strontium indate (SrIn₂O₄)
Forbidden gap: 3.6 eV

InHg
Forbidden gap: 0 eV